For Li4P2S6, $E_g$ = 3.74 eV.

SiP2 is known to have a band gap of approximately 2.0 eV.

BaNb2P2O11 is characterized by a band gap of about 3.55 eV.

The valence and conduction bands of GaP0.2As0.8 are separated by 1.65 eV.

It takes 2.2 eV to lift an electron across the band gap of ZnGeP2.

MgGeP2's band gap is approximately 2.0 eV.